The band gap of MoB is 0 eV, as it is metallic.

Ca₂BN₂Cl possesses a band gap of 3.99 eV.

HfB is a metal, with no band gap.

MoC0.5B0.5 has a band gap of 0 eV. It is a metal.